Values from experiment

By experiment, one obtains for InP (F-43m) an elastic constant C44 of 46 GPa. Measurements on Te (P3221) yield an elastic constant C44 of 31 GPa. Measurements on GdAl2 (Fd-3m, 4 K) yield an elastic constant C44 of 65 GPa. Measurements on KTaO3 (Pm-3m, at room temperature) yield an elastic constant C44 of 109 GPa. By experiment, one obtains for FeS2 (Pa-3, 300 K) an elastic constant C44 of 109 GPa. Measurements on Zr (P63/mmc, 300 K) yield an elastic constant C44 of 32 GPa. By experiment, one obtains for Mo (Im-3m, body-centered cubic) an elastic constant C44 of 109 GPa.